compound & method & unit cell \\
\hline
CdPtF6 (R-3) & experiment & c = 14.603 Å \\
SnTe (Fm-3m) & experiment & a = 6.32 Å, 31.55 Å³ per atom \\
Nb0.1Ta0.9Se2 (P63/mmc) & experiment & a = 3.443 Å, c = 12.61 Å \\
GaSb2Te2Cl4 (P-1, 123 K) & experiment & 30.49 Å³ per atom \\
CdI2 (P3m1) & experiment & a = 4.24 Å, c = 47.84 Å, 35.47 Å³ per atom \\
Mg0.1Cu0.4Zn0.5Fe2O4 (Fd-3m) & experiment & a = 8.412 Å \\
PrAuSb (P63/mmc, powder, YPtAs-type hexagonal) & experiment & a = 4.593 Å, c = 16.532 Å \\
CsCo2Se2 (I4/mmm, 10 K) & experiment & a = 3.914 Å, c = 14.85 Å \\